Measured properties

Experiment gives BaAl2Si2O8 (P-3) a unit cell of a = 5.25 Å, c = 7.84 Å.
Experiments find that C4H3HgI2N2 (Cmcm, 296 K) has a unit cell of a = 14.502 Å, b = 17.074 Å, c = 6.745 Å, 17.40 Å³ per atom.
Experiment gives ZrCr2 (P63/mmc) a unit cell of a = 5.102 Å, c = 8.273 Å, 15.54 Å³ per atom.
Experiment gives UFe3B2 (P6/mmm) a unit cell of a = 5.051 Å, c = 2.997 Å, 11.04 Å³ per atom.
Experiment gives KV5CoH16O22 (P-1, 298 K) a unit cell of 9.88 Å³ per atom.
Experiment gives K2C2 (I41/acd, powder, 298 K) a unit cell of a = 7.594 Å, c = 14.664 Å.
Experiment gives EuB6 (Pm-3m, cubic hexaboride) a unit cell of a = 4.185 Å.
Experiment gives ZnFe4NiO8 (Fd-3m) a unit cell of a = 8.383 Å.